Table 6. Band-gap energy of some solids
Material	Eg (eV)
Ta3Be2	0
SbTa3	0
Ta	0
GeTa3	0
YTaN2O	2.1
CaTa4O11	4.4
SrTa2O6 (orthorhombic)	4.4
TlTaS3	0.78
TaSSe	0
PbS3Ta	0